Band gap
- ErMo6Se8: 0 eV
- Cu2.03Zn1.04Ge0.66Si0.31Se4: 1.47 eV